Nb2SC is a metal (Eg = 0 eV). The band gap of K2Sn2S8 is 2.16 eV. The conduction band of CsEuAsS3 lies 2.0 eV above its valence band. The accepted value for the band gap of SnS1.2Se0.8 is approximately 1.71 eV.